LaN5Si3
Band gap: 4.5 eV

Ca2Si5N8
Band gap: 4.96 eV

CaZn2N2
Band gap: 1.9 eV

Ti3N4
Band gap: 0.93 eV